compound, source, value [cm-1/GPa]
"InN (P63mc, film, 295 K): Linear hydrostatic pressure coefficient of the E1(TO) phonon frequency of wurtzite InN, 476 cm-1 at zero pressure (positive: stiffens on compression)", experimental, 5.3
"GaN (P63mc, film, wurtzite, 300 K): E1(TO), linear coefficient", experimental, 3.7
"HfSiO4 (I41/amd, powder): Pressure slope dν/dP of the 351.3 cm-1 Eg external Raman mode of hafnon at room temperature; linear fit below 20.6 GPa for powder compressed in a diamond-anvil cell without a pressure medium, not uniaxial stress along [100]; positive means the mode stiffens under compression", experimental, 2.7
"BP (F-43m, zinc blende, 300 K): LO at Gamma, d(omega)/dP at zero pressure", experimental, 5.38
"TbCrO3 (Pnma, powder, orthorhombic perovskite, 300 K): Ag(1) Cr-O anti-stretching mode", experimental, 5.3
"NdFeO3 (Pnma, powder, orthorhombic perovskite): anti-phase octahedra tilt mode, 0-20 GPa", experimental, 1.84
"CuWO4 (P-1): Pressure coefficient of the highest Raman mode (Ag W-O stretch, 905.9 cm-1 at 1 bar) of triclinic CuWO4; positive means the mode stiffens under compression", experimental, 3.54
"C10H8 (P21/c, 295 K): Pressure coefficient dν/dP of the intramolecular Raman mode at 759.7 cm-1 (ambient); positive = stiffens under hydrostatic pressure", experimental, 4
"Li0.9Mg0.05NbO3 (R3c, doped, ferroelectric): E(TO8), uniaxial compression along z, X(YZ)X geometry; positive = hardening under compression", experimental, 3.38
"GaAgS2 (I-42d, 50 K): Approximate frequency slope of the highest-frequency zone-centre Raman modes under hydrostatic pressure, not biaxial strain, at 50 K; per GPa of compression, positive means stiffening; linear fit to a run reaching up to 7 GPa, with a structural transition near 4.4 GPa", experimental, 6
"Sb2Te3 (R-3m): Pressure coefficient dω/dP of the upper A1g Raman mode (the highest mode) at 4.0 GPa hydrostatic pressure (176.6 cm-1 there), linear fit in the rhombohedral phase above the 3.5 GPa slope change, room temperature; positive means the mode stiffens", experimental, 2.5
"Ni(HO)2 (P-3m1, powder): Linear pressure slope dω/dP of the Raman-active A1g symmetric O-H stretching mode of β-Ni(OH)2; negative means the mode softens under compression (uncertainty ±2.44 cm-1/GPa)", experimental, -6.29
"HfS2 (P-3m1, 295 K): Linear pressure coefficient of the Raman A1g mode frequency (340.2 cm-1 at zero pressure) under hydrostatic pressure up to 10 GPa; positive means the mode stiffens", experimental, 4.71
"C4H10N2O4 (P212121): Rise in wavenumber per GPa of hydrostatic pressure of the 57 cm-1 Raman lattice mode of L-asparagine monohydrate (linear fit below 2.1 GPa, a range that spans transitions reported at about 0.1, 0.6 and 1.3 GPa; positive = stiffening)", experimental, 4.2
"BaMoO4 (I41/a, powder): Pressure coefficient dω/dP of the ν4 (Eg) MoO4 bending Raman mode at 358 cm-1 in scheelite BaMoO4, under hydrostatic pressure up to about 6 GPa; positive means it stiffens on compression", experimental, 3.27
"SmCrO3 (Pnma, polycrystal): pressure coefficient of the Ag(4) octahedral rotation Raman mode", experimental, 1.45